Reported measurements

When Y2CI2 (P-3m1) is measured, the unit cell is a = 3.922 Å, c = 10.404 Å. Researchers measured Ba2LiAlSi2 (P4/nmm, PbFCl type, tetragonal, 200 K) and found that its unit cell is a = 4.557 Å, c = 7.558 Å. Researchers measured CaFe3O5 (Cmcm) and found that its unit cell is a = 3.021 Å, b = 10.009 Å, c = 12.643 Å, 10.62 Å³ per atom. Researchers measured Sr3ReO5Br2 (Cmcm) and found that its unit cell is a = 5.715 Å, b = 13.345 Å, c = 11.304 Å. When FeTeCl7 (P1) is measured, the unit cell is 29.35 Å³ per atom. Researchers measured Nd3Fe5O12 (Ia-3d, 293 K) and found that its unit cell is a = 12.633 Å, 12.60 Å³ per atom. Researchers measured CuH20S2N2O14 (P21/c) and found that its unit cell is 8.86 Å³ per atom. Researchers measured Li2C4N2H6S4O11F4 (P-1, 223 K) and found that its unit cell is 12.76 Å³ per atom. When W0.964O0.032N0.004 (Pm-3n, film, 112 nm) is measured, the unit cell is a = 5.06 Å. Researchers measured La2MgRhO6 (P21/c, powder) and found that its unit cell is b = 5.615 Å. When ZrIr (Pm-3m) is measured, the unit cell is a = 3.318 Å, 18.26 Å³ per atom. When Na3LiY3P3CO15F2 (P-42m) is measured, the unit cell is a = 11.163 Å, c = 11.167 Å, 12.42 Å³ per atom. Researchers measured C20H17N3O3 (P1, 293 K) and found that its unit cell is 10.45 Å³ per atom. Researchers measured Zn3S2O9 (P21/m) and found that its unit cell is 12.29 Å³ per atom. When HfC0.5N0.35 (Fm-3m) is measured, the unit cell is a = 4.606 Å. Researchers measured Ba2GeSe4 (P21/m) and found that its unit cell is a = 6.996 Å, b = 7.094 Å, c = 9.174 Å. Researchers measured RbPrTe4 (P4/nbm) and found that its unit cell is a = 6.937 Å, c = 9.074 Å, 36.39 Å³ per atom. When CuSe2O5 (C2/c, powder, monoclinic C2/c) is measured, the unit cell is a = 12.272 Å, b = 4.856 Å, c = 7.975 Å. Researchers measured ScSb (Fm-3m) and found that its unit cell is a = 5.838 Å, 24.87 Å³ per atom. When RbNdSe2 (R-3m, 153 K) is measured, the unit cell is a = 4.323 Å, c = 23.67 Å, 31.93 Å³ per atom. Researchers measured Ba2NiWO6 (Fm-3m, powder) and found that its unit cell is a = 8.067 Å. When CePd2Sn2 (P4/nmm, polycrystal) is measured, the unit cell is c = 10.483 Å. When FeN (F-43m) is measured, the unit cell is a = 4.307 Å, 9.99 Å³ per atom. When BaTiO3 (P4mm, powder, tetragonal perovskite) is measured, the unit cell is a = 3.995 Å, c = 4.033 Å.